Table 8. Band gap of some solids
Material	E_g (eV)
Bi₄ClI₃O₄	1.81
lanthanum diiodide (LaI₂)	0
rubidium hexaiodotellurate	1.43
cesium triiodogermanate (CsGeI₃)	1.6
Bi₂ClIO₂	1.86
cesium iodide (CsI)	6.2
caesium iodate (CsIO₃)	4.2
germanium(II) iodide (GeI₂)	2.59
HgI₂ (tetragonal)	2.13
Cs₅Cu₃Cl₆I₂	3.74